CsBa2GeS4Cl is characterized by an energy gap of 3.33 eV. The valence and conduction bands of SnBi2S4 are separated by 0.54 eV. Consider Nd4InSbS9, which has an energy gap of 2.12 eV. Rh17S15 is metallic, so its energy gap is 0 eV.